Reported measurements

GaCuO2 (R-3m): Pressure coefficient dω/dP of the Raman-active A1g mode (729 cm-1 at ambient pressure); positive means the mode stiffens under compression by measurement -> value 4.64 cm-1/GPa
CuBr (F-43m, 10 K): Linear pressure coefficient of the zone-centre TO phonon of zincblende CuBr under hydrostatic pressure (not biaxial strain), from a quadratic fit over 0 to 4 GPa at 10 K; positive means the mode stiffens on compression by measurement -> value 8 cm-1/GPa
SnSb2Te4 (R-3m): Eg(2), linear coefficient by measurement -> value 3.7 cm-1/GPa
CdAl2S4 (I-4, 295 K): Linear pressure coefficient dω/dP at zero pressure (quadratic fit) of the strongest Raman line, the A mode at 214.0 cm-1; positive means it stiffens under hydrostatic compression by measurement -> value 6.7 cm-1/GPa
Fe(IO3)3 (P63, powder): Pressure coefficient near zero pressure of the highest observed Raman mode (I-O stretch, 829 cm-1 at 0.5 GPa) under quasi-hydrostatic compression, not uniaxial stress; negative means the mode softens as pressure rises by measurement -> value -6.41 cm-1/GPa
TiS3 (P21/m, monoclinic): I-Ag rigid chain mode (176 cm-1), linear slope up to 26.3 GPa by measurement -> value 3.87 cm-1/GPa
CsCuCl3 (P6522, powder, distorted hexagonal perovskite): 241 cm-1 mode, low-pressure phase by measurement -> value 3.7 cm-1/GPa
Cd(GaS2)2 (I-4): Zero-pressure slope dω/dP of the A breathing mode of sulfur around the vacancy (217 cm-1, strongest Raman line) under hydrostatic pressure (positive: frequency rises on compression) by measurement -> value 7 cm-1/GPa
ZnO (P63mc, wurtzite, 300 K): E1 LO-TO splitting, linear coefficient by measurement -> value -0.47 cm-1/GPa
C4H10N2O4 (P212121): Rise in wavenumber per GPa of hydrostatic pressure of the 826 cm-1 CO2- out-of-plane Raman mode of L-asparagine monohydrate (linear fit below 2.1 GPa, a range that spans transitions reported at about 0.1, 0.6 and 1.3 GPa; positive = stiffening) by measurement -> value 7.1 cm-1/GPa
Zn(GaSe2)2 (I-4, 295 K): Initial slope of the frequency of the lowest A-symmetry Raman mode (141.9 cm-1) with hydrostatic pressure (not shear), the linear term of a quadratic fit; positive means the mode stiffens on compression by measurement -> value 4.53 cm-1/GPa
MgTiO3 (R-3, powder, 295 K): Pressure slope of the Raman mode at 397 cm-1 (bend, assigned Eg by the authors), linear fit from 0 to 12 GPa; positive means the frequency rises on compression by measurement -> value 2.813 cm-1/GPa
N2 (P63/mmc, 295 K): Pressure coefficient of the Raman-active N-N stretching vibron (near 2335 cm-1) of solid hexagonal beta-N2 at room temperature, fitted from 2.6 to 5 GPa; positive means the frequency rises with pressure by measurement -> value 3.1 cm-1/GPa
Li0.9Mg0.05NbO3 (R3c, doped, ferroelectric): A1(TO1), uniaxial compression along z, X(ZZ)X geometry; negative = softening under compression by measurement -> value -2.47 cm-1/GPa
LiNbO3 (R3c, ferroelectric): E(TO8), uniaxial compression along x, Z(YY)Z geometry; positive = hardening under compression by measurement -> value 3.03 cm-1/GPa
HfS2 (P-3m1, 295 K): Linear pressure coefficient of the Raman Eg mode frequency (260.2 cm-1 at zero pressure) under hydrostatic pressure up to 10 GPa; positive means the mode stiffens by measurement -> value 2.33 cm-1/GPa
Mg0.25Fe0.75CO3 (R-3c, rhombohedral calcite-type, 300 K): TO component of v2, under compression at room temperature by measurement -> value -0.29 cm-1/GPa
Cr2HgS4 (Fd-3m, 295 K): Linear pressure coefficient of the highest-frequency infrared-active T1u phonon of cubic HgCr2S4 under quasi-hydrostatic compression (low-pressure regime, room temperature); positive means the mode hardens on compression by measurement -> value 5.25 cm-1/GPa
CdAl2S4 (I-4): Linear pressure coefficient dω/dP at zero pressure (quadratic fit) of the B Raman mode at 98 cm-1; positive means it stiffens under hydrostatic compression by measurement -> value 1.87 cm-1/GPa
ZnCr2Se4 (Fd-3m, cubic normal spinel, 300 K): T1u IR phonon mode (2), second-highest TO mode, initial linear coefficient by measurement -> value 3.28 cm-1/GPa
Zn0.982Fe0.018Se (F-43m, zinc-blende, 298 K): TO, linear term at zero pressure by measurement -> value 5.56 cm-1/GPa
CuBiSeO (P4/nmm, powder): Pressure coefficient of the frequency of the upper A1g Raman mode of BiCuSeO (M4, 176.0 cm-1 at ambient pressure); positive means the mode stiffens under compression by measurement -> value 1.35 cm-1/GPa
GaN (P63mc, film): Size of the shift of the E2(high) Raman mode per GPa of biaxial stress in the (0001) plane (compression raises the frequency, tension lowers it); uncertainty 0.3 cm-1/GPa by measurement -> value 4.2 cm-1/GPa
CdAl2S4 (I-4): Linear pressure coefficient dω/dP at zero pressure (quadratic fit) of the Raman peak at 374 cm-1 (A and B modes unresolved); positive means it stiffens under hydrostatic compression by measurement -> value 3.6 cm-1/GPa
CdAl2S4 (I-4, 295 K): Linear pressure coefficient dω/dP at zero pressure (quadratic fit) of the B Raman mode at 201.6 cm-1 (TO and LO unresolved); positive means it stiffens under hydrostatic compression by measurement -> value 0.78 cm-1/GPa
SrTiO3 (I4/mcm, tetragonal perovskite, 300 K): B1g+Eg first-order modes, approximate slope up to 47 GPa by measurement -> value 1.5 cm-1/GPa
LiCrO2 (R-3m, 295 K): Initial shift of the Raman-active Eg phonon (455.9 cm-1 at zero pressure) per GPa of hydrostatic compression, not uniaxial stress; linear term of a quadratic fit at room temperature, positive means the mode stiffens under pressure by measurement -> value 3.5 cm-1/GPa
ZrSiO4 (I41/a, 300 K): Pressure slope of the SiO4 bending Raman mode of scheelite-type ZrSiO4 at 456 cm-1 (ambient), linear fit up to about 37 GPa (quasi-hydrostatic above 15 GPa); positive means stiffening under compression by measurement -> value 2.2 cm-1/GPa
LuCrO3 (Pnma, powder): Pressure slope of the Raman frequency of the Ag(2) CrO6 octahedral rotation (tilt) mode of LuCrO3, the lower of its two Ag tilt modes, hydrostatic pressure up to about 20 GPa; positive means the mode stiffens on compression by measurement -> value 1.85 cm-1/GPa
AlN (P63mc, wurtzite, 300 K): E1(LO) linear coefficient, run 2 (methanol-ethanol medium) by measurement -> value 3.6 cm-1/GPa
Al2O3 (R-3c, powder, corundum): A1g at 645.2 cm-1 by measurement -> value 3.481 cm-1/GPa
C10H8 (P21/c, 295 K): Pressure coefficient dν/dP of the intramolecular Raman mode at 1462.1 cm-1 (ambient); positive = stiffens under hydrostatic pressure by measurement -> value 2.2 cm-1/GPa